Reported measurements

Researchers measured C16H18N2O4 (C2/c, 295 K) and found that its unit cell is a = 21.121 Å, b = 4.922 Å, c = 16.638 Å.

When Fe0.912Re0.088Ga3 (P42/mnm, 293 K) is measured, the unit cell is a = 6.279 Å, c = 6.584 Å.

When KCl0.95Br0.05 (Fm-3m) is measured, the unit cell is a = 6.306 Å.

When HgSe0.5S0.5 (F-43m) is measured, the unit cell is a = 5.963 Å.

Researchers measured UZrC2 (Fm-3m, rock salt (NaCl type), U and Zr sharing the metal site) and found that its unit cell is a = 4.831 Å.

Researchers measured Ag2Te (P21/c, 295 K) and found that its unit cell is 22.58 Å³ per atom.

When Sm2Fe15Co2 (R-3m) is measured, the unit cell is a = 8.548 Å, c = 12.443 Å.

When LaCrGe3 (P63/mmc, 295 K) is measured, the unit cell is a = 6.2 Å, c = 5.766 Å, 19.20 Å³ per atom.

Researchers measured Cs2Au2Se3 (C2/c) and found that its unit cell is 33.66 Å³ per atom.

Researchers measured HgCN2 (P21/c) and found that its unit cell is a = 5.552 Å.

When CsTlF3 (Fm-3m, powder) is measured, the unit cell is a = 9.545 Å.

Researchers measured Mn3Cu0.5Ag0.5N0.91 (Pm-3m, 10 K) and found that its unit cell is a = 3.956 Å.